InRh2U2 is a metal, with no band gap.

Consider Ga0.6In1.4Se3, which has a band gap of 2.09 eV.

The band gap of Bi3In5 is 0 eV, as it is metallic.

In8S2.82Te12.18 exhibits a band gap of about 1.12 eV.

InHg is a metallic conductor, and has no band gap.

Tl0.9In0.9Sn0.1Se2 has a 1.66 eV band gap.

The accepted value for the band gap of indium(II) selenide is 1.25 eV.

ZnIn2S4 (hexagonal) has a band gap of about 2.29 eV.

Ba5In4Bi5 is a metal, with no band gap.

With a band gap of 3.23 eV, Zn2InGaO5 is a wide-gap material.